- CaAgSb (Pnma, polycrystal): Approximate Bi fraction x in CaAgSb1-xBix at which, with rising x, the room-temperature structure changes from orthorhombic Pnma to hexagonal P63mc (single-phase orthorhombic up to x = 0.6, both phases at x = 0.8, hexagonal at x = 0.9 and 1): value (measured) 0.8 Bi fraction x